PdP2 possesses a bandgap of around 0.65 eV. NaMnPO4 has a bandgap of approximately 5.18 eV. LiMgP has a bandgap of about 2.43 eV. For Os2Sc, the bandgap is zero. The bandgap of OsZrP is 0 eV, as it is metallic. CeOs2 is metallic, so its bandgap is 0 eV.